NdCrO₃ possesses a band gap of approximately 3.1 eV.

What is the band gap of Rb₂Cr₃As₃? It has none, as it is a metal.

For CoGa₂O₄, the band gap is 3.55 eV.

Mg₂CoH₅'s band gap is 2.0 eV.

What is the band gap of CoSb₃? It is 0.23 eV.

Take the band gap of CoP₂ to be 0.34 eV.